LuCo2 has a bandgap of 0 eV. It is a metal. TbCo9Si4 has no bandgap: it is a metal. Li2Co(WO4)2 is known to have a bandgap of 2.96 eV. Ba2CoWO6 exhibits a bandgap of 2.46 eV. YCo2 is a metallic conductor, and has no bandgap. FeCo has a bandgap of 0 eV. It is a metal. Eg(cobalt chromite) = 2.5 eV. The bandgap of UCoSn is 0 eV, as it is metallic. CeCoSi is metallic, so its bandgap is 0 eV. What is the bandgap of CoLu3? It has none, as it is a metal.